As measured, Ga2O3 (C2/m) is found to have an elastic constant C66 of 104 GPa. Bi (R-3m, at 290 K, by ultrasonic pulse echo overlap, on a single crystal) was studied experimentally, and its elastic constant C66 equals 19.4 GPa.